Table 9. Forbidden gap of some solids
Material	Eg (eV)
CuAlGeSe₄	2.25
Cd₄GeSe₆	1.77
Cu₇GeSe₅I	1.37
Ba₂SnSe₃F₂	2.49